CsLi0.2W1.8O6 is a wide-gap material. Its forbidden gap is around 3.5 eV. The forbidden gap of Lu0.5Yb0.5VO4 is about 3.66 eV. For ZrV2, the forbidden gap is zero. TmVO4 is known to have a forbidden gap of 3.7 eV. Pb2V3Se5O18 is a wide-gap material with a forbidden gap of around 3.14 eV. V3Pd is a metal, with no forbidden gap. V5Si3 has a forbidden gap of 0 eV. It is a metal. $E_g$(YVSe2O8) = 2.7 eV. What is the forbidden gap of ScV0.3P0.7O4? It is approximately 3.94 eV. VN is metallic, so its forbidden gap is 0 eV.